The band gap of Na₂H₃C₃N₃O₄ (5.06 eV) is narrower than that of CH₆BF₄N₃ (6.42 eV). C₂₄H₂₆N₂O₂S₂ is characterized by a band gap of about 2.74 eV. Another example is CaMg₂AlN₃, with a band gap of 3.54 eV.